InSb2S4Cl has a 1.8 eV band gap. TaFeSb is a semiconductor. Its band gap is around 0.53 eV. The band gap in CrSb2 amounts to about 0.16 eV. SbI3 is a semiconductor. Its band gap is about 2.3 eV.